Table 8. Forbidden gap of some solids
Material	$E_g$ (eV)
La2Sb	0
La3Tl	0
La2MnNiO6	1.4
La2Mn2Se2O3	1.38
La3Ir4Sn13	0
LaPd2As2	0
AgLa3GeS7	2.5
lanthanum(III) phosphate	8.7
lanthanum scandate	6.0
Ge5La	0